For NiC2(SN)2, $E_g$ = 2.5 eV.

The conduction band of Na8Eu2(Ge2S6)2 lies 2.15 eV above its valence band.

The conduction band of Sn2SbS1.8Se0.2I3 lies around 1.6 eV above its valence band.

Going from Cu2CdSiS4 to Tl3TaS4, the band gap rises from 2.45 eV to 2.6 eV.

Gd4GaSbS9 has a band gap of 2.41 eV.

The valence and conduction bands of platinum disulfide (PtS2) are separated by about 0.95 eV.

Going from LiAg3(RuO3)2 to RuSi0.5Ge0.5, the band gap rises from 0.1 eV to 0.2 eV.

What is the band gap of LuB2Ru3? It has none, as it is a metal.